The forbidden gap is 0 eV for KCu₄S₂Te, 2.37 eV for PbGa₂GeS₆, 2.43 eV for dithulium trisulfide (Tm₂S₃), 1.95 eV for CdIn₂Se₂S₂, 3.1 eV for Li₂SrSnS₄, 2.28 eV for cadmium indium sulfide, 1.71 eV for SnS1.2Se0.8, 2.0 eV for mercury(II) sulfide (HgS), 2.46 eV for C₁₈H₁₄N₂O₂S₂ and 2.19 eV for Tl₂In₂SeS₃.